Measured properties

## CdTe (F-43m, cubic zincblende, 300 K): bowing of PL energy with x
Lab-measured results
value: 0.31 eV

## KBr (Fm-3m, 77 K): Peak photon energy of the Tl+ A_X emission band (lower-energy part of the Stokes-shifted dopant doublet, excited in the A band) at 77 K in KBr with 1.00 mol% Tl on K sites
Lab-measured results
value: 3.41 eV